Experimental results

- PbHg3Ti4O12 (Im-3, powder, cubic A-site-ordered quadruple perovskite, 295 K): unit cell (experimental) a = 7.728 Å
- KCoH3C3O6 (P6322, 110 K): unit cell (experimental) a = 6.998 Å, c = 8.469 Å, 12.83 Å³ per atom
- SrIrO3 (Pnma, orthorhombic perovskite, Pnma setting): unit cell (experimental) a = 5.6 Å, b = 7.89 Å, c = 5.58 Å
- TmSeO3F (P21/c): unit cell (experimental) a = 6.534 Å, c = 7.121 Å
- SrVO3 (Pm-3m): unit cell (experimental) a = 3.842 Å, 11.35 Å³ per atom
- Sr1.5La0.5RhO4 (I4/mmm, K2NiF4-type, average tetragonal cell, 300 K): unit cell (experimental) a = 3.899 Å, c = 12.667 Å
- LiMn1.5Co0.5O4 (Fd-3m): unit cell (experimental) a = 8.138 Å
- Bi1.98Ta0.02Se3 (R-3m, 300 K): unit cell (experimental) a = 4.14 Å, c = 28.641 Å
- Ca3TaGa1.5Al1.5Si2O14 (P321, 100 K): unit cell (experimental) a = 8.055 Å, c = 4.944 Å
- Sr3Rh2O7 (Ccce, powder, bilayered Ruddlesden-Popper, orthorhombic Bbcb, Bbcb setting, 300 K): unit cell (experimental) a = 5.474 Å, b = 5.472 Å, c = 20.875 Å
- Mo0.5Ta0.5Se2 (R3m, 3-layer polytype): unit cell (experimental) a = 3.367 Å, c = 19.13 Å
- K3NaOs2O9 (P63/mmc, 293 K): unit cell (experimental) a = 6 Å, c = 14.305 Å, 14.87 Å³ per atom
- Cs2CuH12S2O14 (P21/c, 293 K): unit cell (experimental) 11.78 Å³ per atom
- Ba2SnSe3F2 (Pnma): unit cell (experimental) a = 6.384 Å, b = 19.758 Å, c = 6.449 Å, 25.42 Å³ per atom
- C7H4Br (C2/c, 223 K): unit cell (experimental) 11.50 Å³ per atom
- Ca2MnAl0.25Ga0.75O5 (Pnma): unit cell (experimental) b = 15.301 Å
- VCrNbMoTaB5 (Cmcm): unit cell (experimental) a = 3.178 Å, b = 8.375 Å, c = 3.056 Å
- Yb3Se4 (Pnma): unit cell (experimental) a = 13.28 Å, b = 3.99 Å, c = 13.55 Å, 25.64 Å³ per atom
- Tb3CoGaS7 (P63, 173 K): unit cell (experimental) a = 9.622 Å, c = 6.097 Å
- U2RhIn8 (P4/mmm, tetragonal Ho2CoGa8-type): unit cell (experimental) a = 4.606 Å, c = 11.991 Å
- Tl2HgGeTe4 (I-42m): unit cell (experimental) a = 8.357 Å
- PbTe (Fm-3m): unit cell (experimental) a = 6.454 Å
- Ta2Cr3Ga (P63/mmc): unit cell (experimental) a = 4.967 Å
- NdSb (Fm-3m): unit cell (experimental) a = 6.328 Å
- Ca0.1Sr0.9TiGeO5 (P21/c, 298 K): unit cell (experimental) a = 6.769 Å
- NdMnO3 (Pnma): unit cell (experimental) a = 5.849 Å, b = 7.543 Å, c = 5.416 Å, 11.95 Å³ per atom
- ReO2 (Pbcn): unit cell (experimental) a = 4.809 Å, b = 5.643 Å, c = 4.601 Å, 10.41 Å³ per atom
- Al3Ni2 (P-3m1): unit cell (experimental) a = 4.036 Å, c = 4.896 Å
- GdH3O3 (P63/m): unit cell (experimental) a = 6.329 Å, c = 3.631 Å, 9.00 Å³ per atom
- SrMo0.99Co0.01O4 (I41/a): unit cell (experimental) a = 5.387 Å, c = 12.012 Å
- BaIrO3 (C2/m, 9-layer polytype, 90 K): unit cell (experimental) a = 9.993 Å, b = 5.735 Å, c = 15.238 Å
- LaMnSi (P4/nmm): unit cell (experimental) c = 7.388 Å